Another example is KHfCuSe3, with a band gap of about 1.3 eV.

KCaF3 has a 10.86 eV band gap.

KV3Sb5 has a band gap of 0 eV. It is a metal.

The conduction band of KPb2Cl5 lies 4.79 eV above its valence band.